KSr4B3O9
Energy gap: 3.91 eV

SrPdGe3
Energy gap: 0 eV

SrTb2S4
Energy gap: 2.88 eV

SrO
Energy gap: 5.8 eV

Sr2NiTeO6
Energy gap: 3.71 eV

SrCd2P2
Energy gap: 1.29 eV